Consider Cs2SnI0.43Cl5.57, which has a band gap of around 3.32 eV. For Cs3Sb, E_g = 1.6 eV. CsTe2O6 has a band gap of about 1.36 eV. CsPbBr2Cl is a semiconductor. Its band gap is 2.57 eV.